Q: What unit cell has been measured for BaCu2GeSe4 (P31)?
A: a = 6.49 Å, c = 16.355 Å.

Q: What unit cell has been measured for RbNa2Fe3P4ClO14 (C2/c, 293 K)?
A: 12.99 Å³ per atom.

Task: give the experimental result for Au0.40Fe0.60 (Fm-3m, 300 K).
Answer: unit cell a = 3.861 Å

Task: give the experimental result for Na1.95Ca1.05CdSb2 (Pmc21, 170 K).
Answer: unit cell a = 4.672 Å

Task: give the experimental result for CsAlBP2HO9 (P21/c, 295 K).
Answer: unit cell 12.25 Å³ per atom

Q: What unit cell has been measured for C8H12O4 (P-1, 298 K)?
A: a = 5.795 Å, b = 6.076 Å, c = 6.441 Å.

Task: give the experimental result for Sc2O3 (Ia-3).
Answer: unit cell a = 9.81 Å, 11.80 Å³ per atom

Q: What unit cell has been measured for Ba(AgGe)2 (I4/mmm)?
A: a = 4.58 Å, c = 10.69 Å.

Q: What unit cell has been measured for H4C3N2 (Pna21, 100 K)?
A: a = 10.715 Å, b = 7.784 Å, c = 7.291 Å, 8.45 Å³ per atom.

Q: What unit cell has been measured for Ge (P43212)?
A: a = 5.93 Å, c = 6.98 Å, 20.45 Å³ per atom.

Task: give the experimental result for CeAl2Pd2 (P4/nmm, 293 K).
Answer: unit cell a = 4.397 Å, c = 9.871 Å, 19.09 Å³ per atom

Q: What unit cell has been measured for TbMgSn (I4/mmm, powder)?
A: a = 4.385 Å, c = 15.866 Å.

Task: give the experimental result for YH9C5N2O8 (C2, 293 K).
Answer: unit cell 9.98 Å³ per atom

Q: What unit cell has been measured for LaY (R-3m, 9-layer polytype)?
A: a = 3.706 Å, c = 26.595 Å.

Q: What unit cell has been measured for TiH16C6N2OF6 (P-1, 293 K)?
A: 8.62 Å³ per atom.

Task: give the experimental result for C5H6O4N2 (P21/c, 296 K).
Answer: unit cell 8.76 Å³ per atom

Task: give the experimental result for AgCu3Cr4O12 (Im-3, powder, 295 K).
Answer: unit cell a = 7.224 Å

Q: What unit cell has been measured for Na2CuP2O7 (C2/c)?
A: 12.77 Å³ per atom.

Q: What unit cell has been measured for VS4 (C2/c)?
A: b = 10.42 Å.

Task: give the experimental result for C25H24N4 (P-1, 293 K).
Answer: unit cell 10.26 Å³ per atom

Task: give the experimental result for KPb2C2O6F (P63/mmc, 296 K).
Answer: unit cell a = 5.3 Å, c = 13.93 Å, 14.12 Å³ per atom

Q: What unit cell has been measured for ZnS (P63mc, powder)?
A: a = 3.822 Å, c = 6.27 Å.

Task: give the experimental result for Zn0.997Mn0.003GeAs2 (I-42d, doped, chalcopyrite).
Answer: unit cell a = 5.675 Å, c = 11.153 Å

Task: give the experimental result for HoBi2BrO4 (P4/mmm).
Answer: unit cell a = 3.867 Å, c = 9.146 Å, 17.10 Å³ per atom

Q: What unit cell has been measured for C3H7O2N (P212121, 81 K)?
A: a = 5.89 Å, b = 5.99 Å, c = 12.22 Å, 8.29 Å³ per atom.

Q: What unit cell has been measured for Ca(FeSb3)4 (Im-3, powder)?
A: a = 9.156 Å.

Q: What unit cell has been measured for ErSnPt2 (P63/mmc)?
A: a = 4.498 Å, c = 8.939 Å, 19.58 Å³ per atom.

Task: give the experimental result for RbSr2Nb3O10 (P4/mmm).
Answer: unit cell a = 3.894 Å, c = 15.271 Å, 14.48 Å³ per atom

Q: What unit cell has been measured for Ca2InN (Cmcm)?
A: a = 3.532 Å, b = 20.204 Å, c = 4.969 Å.

Q: What unit cell has been measured for Fe0.95Co0.05Si2 (Cmce, doped, beta, orthorhombic, Cmce setting)?
A: b = 7.813 Å, c = 7.826 Å.

Task: give the experimental result for MoSCl3 (Pnma, 293 K).
Answer: unit cell a = 13.956 Å, b = 11.141 Å, c = 13.011 Å, 25.29 Å³ per atom

Q: What unit cell has been measured for Ti0.944Zr0.056O2 (I41/amd, nanostructure)?
A: a = 3.792 Å, c = 9.518 Å.